Measured properties

NiWO4 (P2/c, powder, monoclinic wolframite, optical absorption, 300 K) by measurement -> band gap 3.0 eV
AgInSe2 (I-42d, chalcopyrite, optical absorption, 13 K) by measurement -> band gap 1.2 eV
BaCd2As2 (P-3m1, ceramic, CaAl2Si2-type trigonal, four-probe electrical resistivity versus temperature) by measurement -> band gap 0.4 eV
BaSe (Fm-3m) by measurement -> band gap 3.6 eV
Zn0.59Be0.41Se (F-43m, excitonic photoluminescence, 40 K) by measurement -> band gap 3.6 eV
Ag2Te (P21/c) by measurement -> band gap 0.1 eV
Al0.758In0.242N (P63mc, film, spectroscopic ellipsometry, in the basal plane, 300 K) by measurement -> band gap 3.9 eV
SrTa2Bi2O9 (Cmc21, at room temperature, by spectroscopic ellipsometry, on a film) by measurement -> band gap 4.1 eV
Sr0.95Ti0.995Cu0.005O3 (Pm-3m, diffuse reflectance) by measurement -> band gap 3.3 eV
SnO2 (P42/mnm, film, optical transmission) by measurement -> band gap 3.8 eV
GaTe (C2/m, room-temperature photoluminescence peak) by measurement -> band gap 1.6 eV
AgBi(PSe3)2 (R-3, powder, diffuse reflectance, 295 K) by measurement -> band gap 1.4 eV
Cd7Te5Se2 (F-43m, band-edge (exciton) photoluminescence peak, 295 K) by measurement -> band gap 1.4 eV
Ti0.984Gd0.016O2 (I41/amd, nanostructure, UV-vis) by measurement -> band gap 3.2 eV
CsI3 (Pnma) by measurement -> band gap 1.8 eV
ZnSc2S2.8Se1.2 (Fd-3m, band-to-band photoluminescence peak) by measurement -> band gap 1.8 eV